Table 5. Band gap of some solids
Material	E_g (eV)
Cd2BiVO6	2.78
KOs2O6	0
PbTa2V2O11	2.24
Tm(IO3)3	4.1
cadmium oxide (CdO)	0.84
Ti0.9375V0.0625O2	2.91
Sr2NiTeO6	3.71
strontium gallate (SrGa2O4)	4.7
lanthanum vanadate (LaVO4)	3.5
bismuthyl fluoride	3.6